Cd3As1.32P0.68's band gap is 0.23 eV.

For CeRh2As2, the band gap is zero.

What is the band gap of NaSn2As2? It has none, as it is a metal.

FeAs is a metal (Eg = 0 eV).

How wide is the band gap in Ca5As2(NH)2? It's about 2.01 eV.

What is the band gap of V3As? It has none, as it is a metal.